LiNiPO₄ is known to have a band gap of 5.1 eV.

Eg(CdP₂) = 2.02 eV.

The band gap in InP amounts to 1.35 eV.

What is the band gap of BaPtP? It has none, as it is a metal.

The valence and conduction bands of AlPO₄ are separated by around 8.1 eV.

NaTePO₅ (Eg = 3.83 eV) is a wide-gap material.